Take the band gap of SrCdSnS₄ to be 2.05 eV. Cu₂MgSn₃S₈ is a semiconductor. Its band gap is 1.65 eV. The band gap of BaHgSnS₄ is 2.77 eV. Sr₂ScO₃CuS is a wide-gap material. Its band gap is 3.17 eV. GeS0.79Se0.21 is a semiconductor with a band gap of about 1.49 eV. What is the band gap of NbS₂Cl₂? It is 1.89 eV.